What is the band gap of cerium dicarbide? It has none, as it is a metal. KC3 is a metallic conductor, and has no band gap. Lanthanum nickel carbide is metallic, so its band gap is 0 eV. KCdCO3F has a band gap of 5.11 eV.